C22H22N2O2S2 and NH4Zn2BO3Cl2 have forbidden gaps of 2.73 and 6.53 eV, respectively.

Another example is MoH2Te2O8, with a forbidden gap of 3.39 eV.

Si6O3H6 is characterized by a forbidden gap of around 2.6 eV.